Band gap
- K2Sn2S5: 2.36 eV
- Tl2Sn(AsSe3)2: 1.08 eV
- CsGaSnS4: 3.02 eV
- Tl4SnSe4: 1.5 eV